What is the band gap of CeBRh₃? It has none, as it is a metal.

B₆Si (Eg = 0.5 eV) is a semiconductor.